Laboratory data

Measurements on Bi2O2Se (I4/mmm, along c) yield a static permittivity of 150.
Measurements on HfTiO4 (Pbcn, 293 K) yield a static permittivity of 33.